Band gap
- uranium rhodium germanium: 0 eV
- CsSn0.28Ge0.72Br3: 2.3 eV
- CoGeTe: 0.6 eV
- CuY3GeS7: 2.12 eV